Take the band gap of Sr2GaNbO6 to be approximately 3.8 eV.

How wide is the band gap in Ga0.6In0.4As? It's 0.9 eV.